Measured properties

compound, source, unit cell
Nb3Tl2Br9 (C2/m), lab-measured, 28.82 Å³ per atom
IrRh (Fm-3m), lab-measured, a = 3.824 Å
Mn0.99Cu1.02As0.99 (P4/nmm), lab-measured, "a = 3.797 Å, c = 6.346 Å"
"Li2AgGe (R-3m, 150 K)", lab-measured, "a = 4.442 Å, c = 42.71 Å, 15.20 Å³ per atom"
"UP2H2CO9 (Pna21, 193 K)", lab-measured, "a = 18.759 Å, b = 7.913 Å, c = 5.437 Å, 13.45 Å³ per atom"
"TiO2 (I41/amd, nanostructure)", lab-measured, "a = 3.798 Å, c = 9.499 Å"
"Ag2GeO3 (P212121, powder)", lab-measured, "a = 4.631 Å, b = 7.139 Å, c = 10.408 Å"
La2NiO4 (Cmce), lab-measured, "a = 5.432 Å, b = 12.488 Å, c = 5.528 Å, 13.39 Å³ per atom"